The band gap of Mo₈P₅ is 0 eV, as it is metallic. What is the band gap of NaMo₆S₈? It has none, as it is a metal. The conduction band of Ag₂Mo₂O₇ lies 2.63 eV above its valence band. CdMo₆S₈ is a metal (E_g = 0 eV). For DyMo₆Se₈, the band gap is zero. InMo₃Se₃ has a band gap of 0 eV. It is a metal.